| Crystal | Band gap (eV) |
|---|---|
| ZnCe6Si2S14 | 1.8 |
| IrS2 | 0.9 |
| Li2MnSn3S8 | 1.28 |
| Al2S3 | 4.1 |
| Mn3As2H26S8N10 | 2.46 |
| RuS1.95 | 1.36 |
| Li2PbGeS4 | 2.41 |
| Cu2MgSn3S8 | 1.65 |
| Cu2CdGeS3.2Se0.8 | 1.88 |
| LuMo6S8 | 0 |